Values from experiment

| composition | band gap [eV], measured |
|---|---|
| CeSbSe2O (P4/nmm, powder, diffuse reflectance) | 0.6 |
| Ni0.94Mn0.06O (R-3m, nanostructure, UV-visible absorption) | 3.79 |
| Y2O3 (Ia-3, bixbyite) | 5.5 |
| Sn0.96Fe0.04O2 (P42/mnm, room-temperature diffuse reflectance) | 3.52 |
| Ga0.2In1.8Se3 (P61, position of the exponential absorption edge (optical pseudogap), along c, 295 K) | 1.95 |
| GaAs0.92Sb0.08 (F-43m, film, Near-band-edge photoluminescence peak (carriers localised by about 15 meV), 10 K) | 1.38 |
| Hf0.995Fe0.005S2 (P-3m1, photoconductivity spectrum) | 2.1 |
| CdO (Fm-3m, (100) face, Surface-sensitive photoemission at 85 eV: valence band maximum to the bottom of the filled conduction band (indirect gap)) | 0.9 |
| Li4WO5 (P-1, powder, UV-Vis diffuse reflectance) | 4.12 |
| BP (F-43m, 300 K) | 2.0 |
| CdAg2(PS3)2 (C2/c, diffuse reflectance, 298 K) | 2.49 |
| Rb2Cd(SeO3)2 (R-3m, powder, UV-vis diffuse reflectance) | 4.75 |
| Ge0.66Sn0.34O2 (P42/mnm, spectroscopic ellipsometry) | 4.02 |
| CuIn5S8 (Fd-3m, intrinsic resistivity and Hall effect, 0 K) | 1.35 |
| Fe2O3 (R-3c, film, transmittance) | 2.38 |
| SnS (P213, film, cubic pi phase, 64-atom cell, UV-Vis-NIR diffuse transflectance) | 1.7 |
| Ga0.52In0.48P (F-43m, photocurrent absorption, 300 K) | 1.9 |
| Li2CdGeS4 (Pmn21) | 3.15 |
| Bi2Te1.584S1.416 (R-3m, ARPES, 20 K) | 0.2 |
| PrLuSe3 (Cmcm, powder, diffuse reflectance) | 1.56 |
| WO3 (P21/c, powder, monoclinic, UV-vis diffuse reflectance) | 2.91 |
| TaCuS3 (Pnma, photoluminescence) | 1.24 |
| NaScTe2 (R-3m, powder, optical absorption) | 1.2 |
| InCuS2 (I-42d, film, UV-Vis-NIR diffuse reflectance, 295 K) | 1.45 |